CeRhIn5 is metallic, so its energy gap is 0 eV.

CeIr2Si2 is a metal, with no energy gap.

Ce3Al11 is metallic, so its energy gap is 0 eV.

CeAl3 has no energy gap: it is a metal.

CeSF has a 2.08 eV energy gap.

Ce5Rh4 has no energy gap: it is a metal.